Reported measurements

composition	value (measured) [Co fraction x = Co/(Fe+Co)]
FeSe2 (Pnnm, film): Limit of single-phase Co substitution for Fe in marcasite FeSe2 films selenized at 430 °C: Fe1-xCoxSe2 stays marcasite, its lattice constants growing with x, until the cubic pyrite phase starts to appear at x = 0.56	0.56